Table 5. Forbidden gap of some solids
Material	Eg (eV)
Bi2Te2.1Se0.9	0.33
Ca₂CdTeO₆	3.9
Bi₂Te₂Se	0.3
lanthanum orthotellurate	4.3